Co2Ge3Te3
Band gap: 0.77 eV

CaTe
Band gap: 4.1 eV

TeI (α)
Band gap: 1.32 eV

ThAl3
Band gap: 0 eV

ThP
Band gap: 0 eV

Th
Band gap: 0 eV

ThSO
Band gap: 2.22 eV

Th3As4
Band gap: 0.43 eV

ThGa2
Band gap: 0 eV

Th2C3
Band gap: 0 eV